What is the band gap of ZnSe0.91Te0.09? It is 2.42 eV. The valence and conduction bands of Bi2Te2.1Se0.9 are separated by around 0.33 eV. Pb2GeSe4 has a band gap of approximately 1.42 eV. CuGaSe2 is a semiconductor whose band gap is around 1.68 eV. $E_g$(Sr2InO3CuSe) = 1.88 eV. Cs5P5Se12 has a 2.17 eV band gap. Consider Li5GaSe4, which has a band gap of about 3.2 eV. The valence and conduction bands of Li0.2Na0.8AsSe2 are separated by approximately 1.57 eV. AgBiSeO is a semiconductor. Its band gap is around 0.95 eV. Consider GaV4Se8, which has a band gap of 0.17 eV.